Experimental results

RbMnF3 (Pm-3m): Approximate slope of the cubic-to-tetragonal (MnF6 octahedral rotation) transition temperature at the K-rich end of Rb(y)K(1-y)MnF3, relative to 184 K in pure KMnF3: Tc(y)/Tc(0) is about 1 - 2y for Rb fraction y up to 0.15 (K fraction 0.85 to 1). Negative means that Rb lowers the transition temperature, so replacing more Rb by K raises it | measured | value -2 fractional change of Tc per unit Rb fraction